Cu₂ZnSiSe₄ is a semiconductor with a band gap of 2.2 eV. LiCu₃TiSe₄ possesses a band gap of 1.86 eV. For Dy₄O₄Se₃, the band gap is 1.32 eV. With a band gap of 3.0 eV, BaCuSeF is a semiconductor.